Cs2TeBr4I2
Band-gap energy: 1.73 eV

Cs2Sb2Sn3S10
Band-gap energy: 2.34 eV